Experimental results

Measurements on MnWO4 (P2/c, wolframite, monoclinic P2/c, for Mn, 9 K) yield an ordered moment of 4.5 μB.